The gap is 3.47 eV for Na₆ZnS₄, 1.35 eV for HfS0.4Se1.6, 2.91 eV for Ba₄Ge₃S₉Cl₂ and 2.7 eV for calcium lanthanum sulphide.